H₄Pb₃C₄Br₄O₄ (Eg = 3.71 eV) is a wide-gap material.

C₁₄H₁₀ is a wide-gap material with a bandgap of about 3.9 eV.

RbH has a 4.91 eV bandgap.

For YH₃, Eg = 2.45 eV.

C₈H₆Cl₂N₂ possesses a bandgap of 3.8 eV.

Eg(C₂₂H₁₄ (P-1)) = 1.78 eV.

How wide is the bandgap in NH₄H₂PO₄? It's 6.8 eV.

The accepted value for the bandgap of C₁₆H₂₄Br₂Cl₂CuN₂ is approximately 2.09 eV.

C₁₀H₄N₄S₄ exhibits a bandgap of 2.61 eV.

KLaGeS₄ is a wide-gap material with a bandgap of approximately 3.4 eV.